Values from experiment

According to lab measurements, ZnPH5C2N4O3 (C2/c, 298 K) has a unit cell of 11.26 Å³ per atom.

According to lab measurements, NiSe (P63/mmc) has a unit cell of a = 3.661 Å, c = 5.356 Å, 15.55 Å³ per atom.

According to lab measurements, LiAl0.86Fe0.14Si2O6 (C2/c, 295 K) has a unit cell of a = 9.49 Å, b = 8.426 Å, c = 5.232 Å.

According to lab measurements, MoWC2 (P63/mmc, ceramic, hexagonal P6_3/mmc) has a unit cell of a = 2.907 Å, c = 11.372 Å.